PdSn
Energy gap: 0 eV

Na₂BaSnS₄
Energy gap: 3.27 eV

Ba3Sn0.87Bi2.13Se8
Energy gap: 0.79 eV

Cu2ZnSn0.3Ge0.7S4
Energy gap: 1.98 eV